Table 7. Band gap of some solids
Material	E_g (eV)
lithium manganese(III,IV) oxide (LiMn₂O₄)	1.2
Sr₂MnGe₂O₇	3.5
MnAl₃	0
Cu2.05Mn0.98Sn0.99Se4	1.21